Table 9. Bandgap of some solids
Material	$E_g$ (eV)
Li2SrSnS4	3.1
LiInS2	3.57
Li2O	8.0
Li3TaO4	4.65
Li3Ge3Se6	2.08
Li3SrMnN3	1.11
LiCl	9.4
LiCu3TiSe4	1.86
LiTa3(Bi2O7)2	3.5
Li2BaGeSe4	2.4